compound & method & band gap [eV] \\
\hline
BaS2 (C2/c, nanostructure, diffuse reflectance) & experiment & 2.7 \\
ScV0.3P0.7O4 (I41/amd, diffuse reflectance, 295 K) & experiment & 3.9 \\
BaSrTa2(NO2)2 (Pm-3m, diffuse reflectance) & experiment & 1.9 \\
Al2Ag2Bi2S3Cl8 (P-62c, powder, diffuse reflectance) & experiment & 2.2 \\